FeBr2 (P-3m1, film, 1 layer, 2 K): Effective spin moment per Fe along c in a 6 T field at 2 K for one-layer FeBr2 islands on Au(111). It is field-induced and unsaturated, not the full ordered moment, and is about half the 2.15 muB of a two-layer film (error 10%) | measured | value 1.13 muB per Fe